The gap is 1.95 eV for K2FeGe3Se8, 8.5 eV for muriate of potash (KCl), 11.61 eV for krypton (Kr) and 0 eV for LaAl3Au.